When BeAl2O4 (Pnma) is measured, the elastic constant C13 is 125 GPa.
Researchers measured Ba2YCu3O7 (Pmmm) and found that its elastic constant C13 is 71 GPa.
When CaMg2 (P63/mmc) is measured, the elastic constant C13 is 15 GPa.
Researchers measured Al2SiO4.58F1.42H0.58 (Pnma) and found that its elastic constant C13 is 125 GPa.